Values from experiment

- K6Ti2S6O (P21/c): unit cell (measured) 28.64 Å³ per atom
- AgBi2F12 (P-1): unit cell (measured) 15.20 Å³ per atom
- BP (F-43m, ceramic, cubic zinc blende): unit cell (measured) a = 4.535 Å
- Cu4Bi7S12 (C2/m): unit cell (measured) 22.27 Å³ per atom
- KNaNb2O6 (Amm2, 295 K): unit cell (measured) a = 3.94 Å, b = 5.639 Å
- GdAuSn (P63mc): unit cell (measured) a = 4.66 Å, c = 7.43 Å
- UPd2Pb (Fm-3m, polycrystal): unit cell (measured) a = 6.85 Å
- C16H18O8Zn (C2, 296 K): unit cell (measured) 9.50 Å³ per atom
- BiSCl0.1I0.9 (Pnma): unit cell (measured) a = 8.486 Å, b = 4.16 Å, c = 10.202 Å
- Sr2MgMoO6 (P-1, powder): unit cell (measured) a = 5.569 Å
- CsCu3O2 (P-3m1): unit cell (measured) a = 5.25 Å, c = 5.442 Å
- Se (P3121, trigonal chain structure): unit cell (measured) a = 4.368 Å, c = 4.958 Å